| Crystal | E_g (eV) |
|---|---|
| Mg2Ge0.8Si0.2 | 0.71 |
| Hf3Ge | 0 |
| Cu1.92Zn0.98Ge0.18Si0.85Se4 | 1.95 |
| KEuGeS4 | 1.71 |
| Cu2BaGeS4 | 2.49 |
| germanium(II) sulfide (GeS) | 1.65 |